Some typical values of the energy gap are 1.82 eV for dipotassium tetrabromopalladate (K2PdBr4) and 2.71 eV for CsSnCl2.7Br0.3.